Take the gap of BaTeO3 (P21/m) to be 3.7 eV.

The gap in BaSr2Sc2Cu2S2O5 amounts to 3.21 eV.